Experimental results

LaOBr (P4/nmm) | lab-measured | Ce3+ absorption energy 3.5 eV